Table 2. Bandgap of some solids
Material	Eg (eV)
BN (hexagonal)	5.96
LaWN3	1.2